Measured properties

[measured] YVO4 (I41/amd, powder): Volume per formula unit with Sc on 30% of the Y sites, in YVO4 that also has 2% Bi (down from 79.9 A^3 without Sc): value = 77.3 A^3 per formula unit
[measured] LaAlO3 (R-3c, powder, 298 K): Cell volume per formula unit of LaAlO3 with 2% of La replaced by Pb, at 298 K (absolute value, not a change; pseudocubic rhombohedral cell with edge 3.7913 A and angle 90.086 degrees): value = 54.497 A^3 per formula unit
[measured] GeTe (R3m): Ambient-pressure volume per formula unit of the rhombohedral phase with 20% of the Te replaced by Se, down from 53.55 cubic angstroms in pure GeTe: value = 51.8 A^3 per formula unit
[measured] Te2Ir (Pa-3, powder): Volume per IrTe2 formula unit in the layered octahedral 1T (CdI2-type, P-3m1) polymorph at ambient conditions. It is larger than the 66.52 A^3 of pyrite-type IrTe2, so the change from pyrite to 1T expands the crystal: value = 72.22 A^3 per formula unit
[measured] YVO4 (I41/amd, powder): Volume per formula unit with Sc on 40% of the Y sites, in YVO4 that also has 2% Bi (down from 79.9 A^3 without Sc): value = 76.4 A^3 per formula unit